It takes 2.08 eV to lift an electron across the bandgap of CuGaSSe.

The bandgap of GeS0.63Se0.37 is 1.42 eV.